Th₃As₄ has a 0.43 eV band gap.

The band gap in Tl₂GeTe₅ amounts to 0.17 eV.

The band gap in Ga2Se0.6Te2.4 amounts to approximately 1.2 eV.

It takes around 0.6 eV to lift an electron across the band gap of AgTlTe₂.

The conduction band of Sr₂CaTeO₆ lies about 3.75 eV above its valence band.

Cd0.99Be0.01Te (E_g = 1.53 eV) is a semiconductor.